How wide is the band gap in scandium sesquiselenide (Sc2Se3)? It's 2.13 eV.

With a band gap of about 2.11 eV, EuAgSeF is a semiconductor.

The band gap of Tl2SnHgSe4 is approximately 1.26 eV.

The valence and conduction bands of EuErCuSe3 are separated by approximately 1.79 eV.

Pb0.94Ge0.06Se possesses a band gap of approximately 0.28 eV.

What is the band gap of CuSSe? It has none, as it is a metal.

The band gap in Se (hexagonal) amounts to around 1.8 eV.

What is the band gap of Na2MnGe2Se6? It is 1.93 eV.

The band gap of In4SnSe4 is around 1.6 eV.

Another example is CuSe2Cl, with a band gap of 1.45 eV.